Na4MgGe2Se6
Gap: 2.53 eV

magnesium silicon nitride (MgSiN2)
Gap: 5.6 eV

Mg2YVO6
Gap: 2.9 eV

Sr2Mg(BO3)2
Gap: 7.21 eV